Nickel tungstate (NiWO4) is a semiconductor with a band gap of about 2.97 eV. BiYWO6's band gap is approximately 2.71 eV. The band gap of OsW2 is 0 eV, as it is metallic. The band gap in CsIn0.33W1.67O6 amounts to 3.5 eV. The band gap in tungstic oxide amounts to 2.7 eV. The valence and conduction bands of Li2Co(WO4)2 are separated by about 2.96 eV.